For SbSn, the forbidden gap is zero. The conduction band of Sn2SbS1.5Se0.5I3 lies around 1.55 eV above its valence band. ErPdSb has a 0.28 eV forbidden gap. Aluminium antimonide (AlSb)'s forbidden gap is around 1.6 eV. The forbidden gap of antimony arsenide (SbAs) is 0 eV, as it is metallic. For copper manganese antimonide, the forbidden gap is zero.